The valence and conduction bands of Cu₃ScS₃ are separated by 1.86 eV. For Co₄Sc₅Si₁₀, the band gap is zero. Scandium digermanide (ScGe₂) is a metal, with no band gap. The band gap of ZnSc2S2.8Se1.2 is about 1.83 eV. Re₂Sc is a metal ($E_g$ = 0 eV). $E_g$(Ba₂ScSbO₆) = 4.2 eV.